Mn₃Ga has no band gap: it is a metal. UMn₂ has a band gap of 0 eV. It is a metal. The valence and conduction bands of BaMn₂Sb₂ are separated by 0.41 eV. With a band gap of 1.0 eV, PrMnO₃ is a semiconductor. Consider Zn0.9Mn0.1Ga2Se4, which has a band gap of approximately 2.34 eV. MnB is a metal ($E_g$ = 0 eV). For MnP, the band gap is zero. CaMnBi₂ is metallic, so its band gap is 0 eV. Mn₂Ga is a metallic conductor, and has no band gap. The accepted value for the band gap of Mn₂Ga₂S₅ is 1.58 eV.